The conduction band of MnZn(GeN₂)₂ lies around 2.6 eV above its valence band.

It takes approximately 1.2 eV to lift an electron across the energy gap of ZnGaTe₂.

With an energy gap of around 3.7 eV, Zn₂PN₃ is a wide-gap material.

Another example is BiZn₂VO₆, with an energy gap of 2.4 eV.

ZnCr₂Se₄ exhibits an energy gap of 1.28 eV.

AgZnPS₄ is characterized by an energy gap of around 2.76 eV.